Table 5. Band-gap energy of some solids
Material	$E_g$ (eV)
Cu2ZnSnS1.84Se2.16	1.27
Cu2CdSnSe4	0.94
SnO2	3.6
CsSnBr0.99Cl2.01	2.42
SrZnSnSe4	2.14
Li2ZnSnS4	2.87
CdTl2SnSe4	1.39
SnS	1.08
Ce2Sn5	0
Au5Sn	0